For CrFeO3, the bandgap is 1.67 eV. K2Fe4O7 possesses a bandgap of 1.44 eV. The bandgap in Fe2SiSe4 amounts to 0.66 eV. Zr2Fe is metallic, so its bandgap is 0 eV.